Li0.062Ni0.938O is a wide-gap material with a gap of approximately 3.89 eV. What is the gap of metallic lithium? It has none, as it is a metal. LN (LiNbO3) is characterized by a gap of around 4.0 eV. LuLF is characterized by a gap of 11.0 eV. Lithium barium fluoride has a gap of 9.8 eV. How wide is the gap in LiH3(SeO3)2? It's approximately 4.9 eV.